CaCe₂S₄ has a bandgap of about 2.15 eV. What is the bandgap of CeBe₁₃? It has none, as it is a metal. Cerium(IV) oxide exhibits a bandgap of approximately 3.2 eV. Cu₂CeSe₃ possesses a bandgap of 0.22 eV. Ce₂PdIn₈ is a metal, with no bandgap. Cerium disilicide (CeSi₂) has a bandgap of 0 eV. It is a metal. For Sr₂CeIrO₆, the bandgap is around 0.3 eV. Elemental cerium (Ce) is a metal, with no bandgap. It takes 2.92 eV to lift an electron across the bandgap of Ce₃I(SiS₄)₂. CePd₂Al₃ is a metallic conductor, and has no bandgap.